It takes approximately 3.45 eV to lift an electron across the bandgap of YSeBO₂. What is the bandgap of ThPt₂B₂C? It has none, as it is a metal. Co₂B is a metallic conductor, and has no bandgap. What is the bandgap of B (β-rhombohedral)? It is around 1.56 eV. LuOs₃B₂ has no bandgap: it is a metal. CuBS₂ has a 3.61 eV bandgap.